Measured properties

Measurements on Th3Si5 (P6/mmm, polycrystal) yield a unit cell of a = 3.985 Å, c = 4.228 Å.